Laboratory data

Measurements on U2Ga8Ru (P4/mmm) yield a unit cell of a = 4.293 Å, c = 11.059 Å, 18.53 Å³ per atom.
By experiment, one obtains for Sm2SO2 (P-3m1) a unit cell of a = 3.893 Å, c = 6.717 Å, 17.64 Å³ per atom.
Measurements on H6C3Br2O (C2/c, 110 K) yield a unit cell of 13.68 Å³ per atom.
Measurements on Th(NiP)2 (P4/nmm, powder) yield a unit cell of a = 4.085 Å, c = 9.08 Å.
Measurements on C26H12S8 (P-1, 113 K) yield a unit cell of a = 6.033 Å, b = 13.627 Å, c = 15.26 Å.
Measurements on NbS2 (R3m, ceramic, rhombohedral layered (3R type)) yield a unit cell of a = 3.335 Å, c = 17.86 Å.
Measurements on HgC4N8H6 (I41/a, 298 K) yield a unit cell of a = 11.329 Å, c = 13.174 Å, 11.12 Å³ per atom.
Measurements on RbH5C6O6Cl2 (P21/c, 293 K) yield a unit cell of 12.49 Å³ per atom.